The bandgap is 2.0 eV for indium sulphide, 0.56 eV for Ga0.832In0.168As0.134Sb0.866, 1.23 eV for silver indium selenide and 1.25 eV for indium(II) selenide.